IrOsY is a metal (Eg = 0 eV). IrI3 is a semiconductor whose band gap is 1.49 eV. CeIr3B2 is a metal (Eg = 0 eV). For IrS2, Eg = 0.9 eV. Ir5Th is metallic, so its band gap is 0 eV. The conduction band of IrSe2 lies around 1.0 eV above its valence band.